Measured properties

According to lab measurements, C4H8Cl2CoO2 (C2/c, 293 K) has a unit cell of 10.6 Å³ per atom.
In the laboratory, CHO (P21/c, 180 K) shows a unit cell of 9.8 Å³ per atom.
According to lab measurements, SmAl1.05Ge0.96 (I41md, 295 K) has a unit cell of a = 4.19 Å, c = 14.57 Å.
In the laboratory, NaMnO4 (P21/c) shows a unit cell of b = 8.43 Å.